| Material | Band-gap energy (eV) |
|---|---|
| Na2H3C3N3O4 | 5.06 |
| SrSiN2 | 4.2 |
| TaON (P21/c) | 2.4 |
| LaN5Si3 | 4.5 |
| C4H19Cs19Hg7N4Se19 | 2.1 |
| ZnCN2 | 4.32 |